Reported measurements

Measurements on ErTi2Ga4 (I4/mmm) yield a saturation moment per atom of 1.286 μB.
By experiment, one obtains for Fe5SiB2 (I4/mcm, powder, tetragonal Cr5B3-type, 10 K) a saturation moment per atom of 1.169 μB.
Measurements on Co2FeSi (Fm-3m, Heusler L2_1) yield a saturation moment per atom of 1.5 μB.
By experiment, one obtains for GdPtMg (P-62m) a saturation moment per atom of 2.407 μB.